SnMo6S6Se2 has no band gap: it is a metal.

Zn0.92Cd0.08Se exhibits a band gap of about 2.61 eV.

Ga4SnSe7 is a semiconductor whose band gap is approximately 2.55 eV.

The band gap is 1.0 eV in KAg3Se2, against 0.32 eV in PbTe0.55Se0.35S0.1.

Ge(SeO3)2 has a band gap of around 5.27 eV.

AgGaGe2Se6 is characterized by a band gap of 2.15 eV.

GaV4Se8 is a narrow-gap material whose band gap is 0.17 eV.

Cd0.56Mg0.44Se possesses a band gap of around 2.7 eV.

Eg(zirconium triselenide) = 1.1 eV.